Co2FeGa
Band-gap energy: 0 eV

CoAs2
Band-gap energy: 0.35 eV

CoTa2
Band-gap energy: 0 eV

CoSbS
Band-gap energy: 0.69 eV

Zr2Co
Band-gap energy: 0 eV

Pd0.5Co0.5
Band-gap energy: 0 eV

Co3In2S2
Band-gap energy: 0 eV

Co(IO3)2
Band-gap energy: 3.7 eV

U3Sb4Co3
Band-gap energy: 0 eV

Co3B
Band-gap energy: 0 eV